Zr75Rh25 is a metallic conductor, and has no band gap.

It takes 3.12 eV to lift an electron across the band gap of Ag2ZrF2(SeO3)2.

Another example is Bi2Zr2O7, with a band gap of approximately 2.27 eV.

ZrAs is a metal, with no band gap.

Ga3Zr5 has no band gap: it is a metal.

ZrMo2 is a metal (E_g = 0 eV).

The band gap of ZrSi is 0 eV, as it is metallic.

ZrSe3's band gap is 1.1 eV.

Zr3Al is a metal (E_g = 0 eV).

For ZrAl, the band gap is zero.